SiH0.8O0.1Cl0.1 is a semiconductor. Its forbidden gap is 2.53 eV. Ca5Sb2(NH)2 is known to have a forbidden gap of around 1.88 eV. H2 is an insulator whose forbidden gap is 15.0 eV. The forbidden gap of PdH is 0 eV, as it is metallic.